## Ca3Fe2Si3O12 (Ia-3d, powder, at 589 nm)
Experimental results
refractive index: 1.887

## AgGaS2 (I-42d, at 600 nm, in the basal plane)
Experimental results
refractive index: 2.5748

## Al0.507Ga0.493N (P63mc, at 632.8 nm, wurtzite (hexagonal), in the basal plane)
Experimental results
refractive index: 2.222

## SiO2 (P3121, at 1945.7 nm, along c, 293 K)
Experimental results
refractive index: 1.53

## BaB4O7 (P21/c, powder, at 589 nm, greatest principal value)
Experimental results
refractive index: 1.666

## SnS (Pnma)
Experimental results
refractive index: 3.6

## AgGaS2 (I-42d, at 1045 nm, in the basal plane)
Experimental results
refractive index: 2.4549

## CaF2 (Fm-3m, at 1000 nm, 295 K)
Experimental results
refractive index: 1.4292

## HgS (P3121, at 671 nm, along c)
Experimental results
refractive index: 3.15

## Na6MgS4O16 (P21/c, at 589 nm, greatest principal value)
Experimental results
refractive index: 1.489

## MgMoO4 (C2/m, powder, at 589 nm, middle principal value)
Experimental results
refractive index: 1.83

## CaMg(CO3)2 (R-3, at 589 nm, along c)
Experimental results
refractive index: 1.5

## SbF3 (Ama2, powder, at 589 nm, middle principal value)
Experimental results
refractive index: 1.615

## SiC (F-43m, 300 K)
Experimental results
refractive index: 2.55

## RbCdCl3 (Pnma, powder, at 589 nm, middle principal value)
Experimental results
refractive index: 1.696

## ZnO (P63mc, at 2000 nm, along c)
Experimental results
refractive index: 1.933

## CaSn(BO3)2 (R-3, at 589 nm, in the basal plane)
Experimental results
refractive index: 1.778

## TlGaS2 (C2/c, at 700 nm, in the basal plane, 300 K)
Experimental results
refractive index: 2.65

## RbClO4 (Pnma, powder, at 589 nm, greatest principal value)
Experimental results
refractive index: 1.472

## ZnIn2S4 (R3m, at 480 nm)
Experimental results
refractive index: 2.5

## KTaO3 (Pm-3m, at 1539 nm)
Experimental results
refractive index: 2.152

## Zn0.97Mg0.014Fe0.01Ca0.006CO3 (R-3c, at 671 nm, along c)
Experimental results
refractive index: 1.6186

## AlOOH (Pnma, powder, at 589 nm, greatest principal value)
Experimental results
refractive index: 1.745